CuGa0.95In0.05S2 has a 2.41 eV energy gap. Cu₄Al₃ has no energy gap: it is a metal. The energy gap of In2Cu0.9AgTe4 is 0.89 eV. Cu₂Sb has an energy gap of 0 eV. It is a metal. Hf₃Co(CuS₄)₂ is a narrow-gap material with an energy gap of 0.22 eV. The energy gap of Cu₃SbSe₄ is 0.31 eV.